Consider ytterbium(III) sulfide (Yb2S3), which has an energy gap of 2.38 eV. BaCdGeS4 is characterized by an energy gap of 2.58 eV. Mercuric sulfide is characterized by an energy gap of 2.0 eV. Cs2Sn2S6 is known to have an energy gap of 2.44 eV. With an energy gap of around 2.2 eV, Ag2BaSiS4 is a semiconductor. The accepted value for the energy gap of boron sulfide (B2S3) is 3.7 eV. It takes 2.0 eV to lift an electron across the energy gap of LiEuAsS3. What is the energy gap of Gd2Ti2S2O5? It is approximately 1.88 eV. Take the energy gap of La4FeSb2S10 to be 1.0 eV. Rb2Hg3Sn2S8 possesses an energy gap of about 2.4 eV.